According to lab measurements, BaCl2O8 (Fddd, 298 K) has a unit cell of a = 7.286 Å, b = 11.688 Å, c = 14.304 Å, 13.84 Å³ per atom.